Values from experiment

MgCO3 (R-3c): Anderson-Grüneisen parameter δT = (d ln α / d ln V)_T of magnesite, with α the volume thermal expansion coefficient, from P-V-T data up to 32 GPa and 2073 K; positive means that the expansion coefficient falls under compression, as (V/V0)^δT by measurement -> value 3.3 1
Tl (P63/mmc, powder, 295 K): Axial ratio c/a of hcp Tl at 3.4 GPa and room temperature; it rises under pressure from 1.596(3) at ambient pressure, c being less compressible than a by measurement -> value 1.61 1
AgSbTe2 (Fm-3m, powder, rocksalt (B1), disordered Ag/Sb, 300 K): B0' of B1 phase from Birch-Murnaghan fit to measured P-V data by measurement -> value 4.8 1
Pd (Fm-3m, 1273 K): Minus the base-10 logarithm of the activity coefficient of Nb in solid Pd containing 3.0 at.% Nb at 1273 K, relative to pure Nb metal (positive means dissolving Nb is more favourable than in an ideal solution) by measurement -> value 9.219 1
CuBiSeO (P4/nmm, powder): Pressure derivative dB/dP of the bulk modulus of tetragonal BiCuSeO at zero pressure, from a third-order Birch-Murnaghan fit of room-temperature volume against pressure (with B0 = 83 GPa); positive means stiffening on compression by measurement -> value 6.8 1
AlN (P63mc): Logarithmic volume derivative r = d ln(eps_inf)/d ln V of the electronic dielectric constant of wurtzite AlN, averaged over ordinary and extraordinary polarisations, under hydrostatic pressure up to 8 GPa at room temperature (positive: eps_inf falls under compression; uncertainty 0.04) by measurement -> value 0.32 1
Na (Im-3m, 298 K): Thermodynamic Grüneisen parameter (dimensionless, not the expansion coefficient) of bcc sodium at 298 K under a hydrostatic pressure of 30 kbar, down from 1.21 at zero pressure by measurement -> value 0.94 1
Al (Fm-3m): Axial ratio c/a of hcp Al formed from fcc Al under pressure, central value over about 200-380 GPa (±0.01) by measurement -> value 1.62 1
KCl (Fm-3m): Elasto-optic constant p12 at 633 nm: change of 1/n^2 for light polarised along a cube axis per unit strain along a perpendicular cube axis (tensile strain positive; a positive value means stretching lowers the refractive index) by measurement -> value 0.15 1
ZrSiS (P4/nmm, tetragonal PbFCl-type): B0' from equation-of-state fit to tetragonal phase volume by measurement -> value 5.1 1
Ti (P6/mmm, powder): Axial ratio c/a of omega-Ti at 16 GPa and room temperature, having risen from 0.609 at ambient pressure (a is more compressible than c) by measurement -> value 0.613 1
Ce2IrIn8 (P4/mmm, powder, tetragonal Ho2CoGa8 type, 295 K): B0' from Murnaghan fit by measurement -> value 5.73 1